lead selenate
Band gap: 4.3 eV

Sr1.3Pb0.7GeSe4
Band gap: 1.65 eV

LaFS0.25Se0.75
Band gap: 2.28 eV

Li₂ZnSnSe₄
Band gap: 2.0 eV